LiMgVO4 exhibits a band gap of 3.43 eV.

HgMg2 is a metal, with no band gap.

Mg2Si exhibits a band gap of about 0.78 eV.

How wide is the band gap in Mg3Sb1.4Bi0.6? It's 0.27 eV.

It takes around 1.0 eV to lift an electron across the band gap of MgCu2O3.

The band gap of Mg3P2 is about 1.6 eV.

CaMgSi exhibits a band gap of 0.26 eV.

Ba1.9Eu0.1MgSi2O7 has a 6.89 eV band gap.

MgGeO3 ($E_g$ = 5.68 eV) is an insulator.

For CeMg3, the band gap is zero.